It takes approximately 2.15 eV to lift an electron across the band gap of Cu3TiO4.

What is the band gap of PrO2? It is 2.0 eV.

For BiO2, the band gap is around 2.0 eV.

Consider NdGaO3, which has a band gap of 3.8 eV.